CePtSi₃
Band gap: 0 eV

Tl₄SiSe₄
Band gap: 1.7 eV

YSi
Band gap: 0 eV

PrCu₂Si₂
Band gap: 0 eV

PrSi₂
Band gap: 0 eV

NpNiSi₂
Band gap: 0 eV

LuSi
Band gap: 0 eV

Ce₆Si₄S₁₇
Band gap: 2.56 eV

CePtSi
Band gap: 0 eV

TaSi₂
Band gap: 0 eV